Values from experiment

- Mn3Ge (P63/mmc, film, 44 nm): Average net saturation magnetization per Mn atom (±0.06) of Mn3Ge grown in the cubic L12 (Pm-3m) structure instead of hexagonal P63/mmc; Mn-rich Mn3.2Ge epitaxial film, a frustrated ferromagnet (the hexagonal phase is an antiferromagnet with only about 0.007 muB/Mn net): value (measured) 0.98 muB/Mn